| Compound | E_g (eV) |
|---|---|
| CaIn₂S₄ | 1.98 |
| NaInS1.5Se0.5 | 2.89 |